Fe2B2O5 has a 3.6 eV bandgap.

SmTaO4 (E_g = 3.68 eV) is a wide-gap material.

For Sb5O7I, E_g = 3.3 eV.

The valence and conduction bands of YFeO3 are separated by about 2.6 eV.